The band gap in LaMnO₃ amounts to approximately 1.1 eV. Ir₂La is a metal ($E_g$ = 0 eV). LaRu₂Si₂ is metallic, so its band gap is 0 eV. Another example is LaPdBi, with a band gap of approximately 0.05 eV. The band gap of La₃Sb₄Au₃ (0.15 eV) is narrower than that of LaCuOTe (2.31 eV). LaRhP is a metal ($E_g$ = 0 eV). For LaTmS₃, the band gap is about 1.6 eV. It takes 0.06 eV to lift an electron across the band gap of La₃Ir₃O₁₁. LaO is a metal, with no band gap.